Measured properties

formula, source, bulk modulus [GPa]
"SnGa6Te10 (P3121, polycrystal, 97% dense, 298 K)", measured, 22
Co4Nb2O9 (P-3c1), measured, 158
Gd2Ti2O7 (Fd-3m), measured, 176
"MnCr2O4 (Fd-3m, powder, 300 K)", measured, 212